Experimental results

composition, source, value [meV/atom]
"Pt (Fm-3m, 1100 K): Enthalpy of mixing per atom of the disordered fcc alloy with 75% of the Pt atoms replaced by Rh, relative to pure Pt and Rh, at 1100 K; negative means mixing gives off heat", experimental, -21.3
"Au (Fm-3m, 1173 K): Enthalpy of mixing of the disordered fcc Au-Ni solid solution near 50 at.% Ni at 1173 K, from EMF measurements, per atom of alloy relative to pure solid Au and Ni (positive = endothermic; concentrated alloy, not the dilute limit)", experimental, 77